Reported measurements

[experimental] Y(FeB)2 (I4/mmm): unit cell = a = 3.546 Å, c = 9.555 Å
[experimental] SnH10C4SO2 (Pnma, 293 K): unit cell = a = 9.31 Å, b = 7.671 Å, c = 11.045 Å, 10.96 Å³ per atom
[experimental] Fe2Te4O11 (P21/c): unit cell = 14.27 Å³ per atom
[experimental] CN3ClO6 (P21/c, 100 K): unit cell = 13.43 Å³ per atom
[experimental] La4MnSe6O (P63mc): unit cell = a = 9.76 Å, c = 7.072 Å, 24.31 Å³ per atom
[experimental] HgC2S2N2 (C2/m): unit cell = 20.12 Å³ per atom
[experimental] Tl4PbI6 (Pbam): unit cell = a = 9.877 Å, b = 19.117 Å, c = 4.586 Å, 39.36 Å³ per atom
[experimental] CuH8C5Br2N3 (C2/m, 298 K): unit cell = 12.75 Å³ per atom
[experimental] ZnP4H26C6N2O16 (C2/c, 293 K): unit cell = 8.44 Å³ per atom
[experimental] DyInAg2 (Fm-3m): unit cell = a = 6.87 Å, 20.27 Å³ per atom
[experimental] Sb4Br2O5 (P21/c, 293 K): unit cell = 20.46 Å³ per atom
[experimental] Sr3Ti2O7 (I4/mmm, film, 300 nm): unit cell = c = 20.29 Å